$E_g$(Cs₂SnCl₆) = 3.9 eV.

How wide is the bandgap in Cu₂FeSnS₄? It's 1.5 eV.

BaSn₃ has no bandgap: it is a metal.

Take the bandgap of Sn2SbS1.5Se0.5I3 to be 1.55 eV.